BaTa₂V₂O₁₁ is a semiconductor with a band gap of around 2.36 eV.

V₆O₁₃ has a band gap of around 0.12 eV.